Ba0.42Sr0.58Si2 has a bandgap of about 1.17 eV.

Cu₂MgSiS₄ has a wider bandgap (3.2 eV) than magnesium silicon arsenide (1.83 eV).

AgGaSiSe₄ has a bandgap of 2.63 eV.